Measured properties

- Gd (Fm-3m, fcc to distorted fcc, 300 K): fcc to distorted fcc: value (lab-measured) 34 GPa
- MgF2 (P42/mnm, powder): Pressure at which rutile MgF2 turns into the CaCl2-type (Pnnm) phase on compression; Pnnm is the stable form above it: value (lab-measured) 9.1 GPa
- CeMg2Cu9 (P63/mmc, hexagonal CeNi3-type): disappearance of antiferromagnetic order, earlier measurement: value (lab-measured) 2.5 GPa
- NiS2 (Pa-3, pyrite): insulator to metal (Mott) transition at low temperature: value (lab-measured) 2.9 GPa